Ag2CdGeS4 (Eg = 2.32 eV) is a semiconductor.

AgCdAsS3 is a semiconductor whose gap is 2.2 eV.

Consider AgInGeSe4, which has a gap of about 1.58 eV.

What is the gap of Cu0.88Ag0.1InTe2? It is approximately 0.96 eV.

AgBi(PS3)2 is characterized by a gap of around 1.7 eV.

Consider Cs2AgTlBr6, which has a gap of 0.95 eV.

The gap in AgBiI4 amounts to about 1.72 eV.

The gap in Ag2WO4 amounts to around 3.21 eV.

AgLu(MoO4)2 possesses a gap of around 3.08 eV.

Ag is a metal, with no gap.